Forbidden gap
- lanthanum niobate: 4.35 eV
- La3Rh4Pb13: 0 eV